E_g(Li2BaGeS4) = 3.66 eV. BaPtSi3 has no energy gap: it is a metal. The conduction band of BaIrO3 lies 0.15 eV above its valence band. The energy gap in BaHgSe2 amounts to approximately 1.56 eV. Ba2Cr4GeSe10 is a semiconductor with an energy gap of approximately 0.64 eV. Ba2Bi3 is a metallic conductor, and has no energy gap.